Laboratory data

Mn3Sn (P63/mmc, film, 40 nm, (0001) face, 300 K): Net uncompensated in-plane magnetisation (weak ferromagnetism of the triangular antiferromagnet) of a 40 nm (0001) film at 300 K, equal to 0.21 muB per formula unit; a 20 nm film of the same series has a similar 37 kA/m. About ten times the bulk crystal's, which the authors put down to disorder and excess Sn | experimental | value 34 kA/m